Band gap
- LaFePO: 0 eV
- LiZnP: 2.04 eV
- Li6PS5I: 3.91 eV
- K3Li2Nb5O15: 3.2 eV
- Li6PS5Cl: 3.88 eV
- LiTaO3: 4.7 eV